The band gap in HfS1.81Te0.19 amounts to about 0.88 eV. Take the band gap of BaHf0.331Zr0.669S3 to be around 1.88 eV. CsH₃(SeO₃)₂ is a wide-gap material. Its band gap is about 4.77 eV. C₁₆H₂₂Br₆F₂N₂Sn is characterized by a band gap of about 2.58 eV. Consider BaTeH₂(OF₂)₂, which has a band gap of 5.9 eV. C₃H₇NO₂S has a 4.68 eV band gap. The valence and conduction bands of SiHO0.14 are separated by 2.47 eV. Rb₂HC₃N₃O₃ is a wide-gap material. Its band gap is approximately 4.96 eV. C₈H₂₂N₂O₂₀ exhibits a band gap of 4.01 eV. Another example is C₂₆H₁₆, with a band gap of about 1.4 eV.